LaAg (Pm-3m): Indium fraction x on the Ag site of LaAg1-xInx above which the cubic CsCl-type crystal is observed to undergo a martensitic transformation (lower bound, x > 0.05) | measured | value 0.05 In fraction x